Cs3Bi2Br4.48Cl4.52 has a 2.78 eV band gap.

CsTl0.84Cl3 is characterized by a band gap of about 2.5 eV.

For Cs₂Ag₂SnS₄, $E_g$ = 2.72 eV.

Cs₂TeI₆ has a 1.5 eV band gap.

Cs₂Sn₂S₆ possesses a band gap of 2.44 eV.

Cs₄PbBr₆ has a 3.9 eV band gap.